{"formula": "ZnSe (F-43m): Depth below the conduction band edge (positive means below) of the second donor level (+/2+) of an isolated Zn interstitial in ZnSe on the tetrahedral site surrounded by four Se atoms; approximate, estimated from measured hyperfine interactions", "source": "experimental", "value [eV]": 1}